Reported measurements

- Bi(BO2)3 (C2, 293 K): elastic constant C46 (experimental) -18.6 GPa
- CsP(HO2)2 (P21/m): elastic constant C46 (experimental) -2.25 GPa